Laboratory data

[measured] InP (F-43m): Regular-solution interaction parameter Omega of the InP-InAs solid solution, with mixing enthalpy = Omega x(1-x) per mole of In(P,As) relative to InP and InAs; positive means mixing is endothermic: value = 400 cal/mol
[measured] CsCl (Pm-3m): Measured transition energy of CsCl from the CsCl type (Pm-3m) to the rocksalt type (Fm-3m), at the ambient-pressure transition near 470 degC, per mole of CsCl; positive means that rocksalt lies higher (heat absorbed on heating); uncertainty 28 cal/mol: value = 690 cal/mol
[measured] HgS (P3221, powder, 618 K): Enthalpy of the transition from cinnabar to zinc-blende HgS (metacinnabar), H(zinc blende) minus H(cinnabar), per mole of HgS, for stoichiometric mercury-saturated material at the transition temperature; positive means cinnabar is lower (uncertainty 400 cal/mol): value = 1050 cal/mol